Band gap
- PbSnS2: 1.05 eV
- GeS0.39Se0.61: 1.33 eV